RbSmGeSe4 is a semiconductor with a band gap of 2.2 eV. CuAlGeSe4 is a semiconductor. Its band gap is 2.25 eV. InSe possesses a band gap of around 1.25 eV. The accepted value for the band gap of LaS0.108Se0.892F is 2.23 eV.